Reported measurements

By experiment, one obtains for AuSn2 (Pbca) a Young's modulus of 103 GPa.